For BiI0.3Br0.7, the band gap is 0.2 eV.

For BiOBr0.375I0.625, the band gap is 1.76 eV.